Energy gap
- Ba0.6Sr0.4TiO3: 3.1 eV
- Ba₅In₄Te₄S₇: 2.13 eV
- Ba4Hf1.056Zr2.944S12: 1.88 eV
- Na₂Ba₆Si₄₆: 0 eV
- BaCo₂Al₉: 0 eV
- Cu₂BaSnSe₃S: 1.55 eV